How wide is the band gap in barium metatitanate? It's about 3.22 eV. Lithium iridate's band gap is about 0.34 eV. Bismuth zirconate (Bi2Zr2O7)'s band gap is about 2.27 eV. Consider Sn3PO4F3, which has a band gap of 4.31 eV. The accepted value for the band gap of Bi2O2(OH)(NO3) is 3.24 eV. Ba3Y4O9's band gap is 5.59 eV. Consider SrSn0.8Al0.2O3, which has a band gap of approximately 4.0 eV. The conduction band of BiGdO3 lies about 2.25 eV above its valence band. Lanthanum stannate (La2Sn2O7) possesses a band gap of 4.5 eV. The band gap of strontium magnesium molybdate is 2.7 eV.